Band gap
- Hg₂GeSe₄: 1.17 eV
- Cu0.68Ga0.64Ge0.35S2: 2.3 eV
- Eu₃Ag₂Ge₂Se₈: 2.0 eV
- GeSe: 1.16 eV
- Tl₂GeS₃: 2.3 eV
- ZrGeTe: 0 eV
- GePb₄Se₅: 0.35 eV
- Ag₈GeTe₆: 0.43 eV
- ZnGeAs₂: 1.15 eV
- La₅Ge₃: 0 eV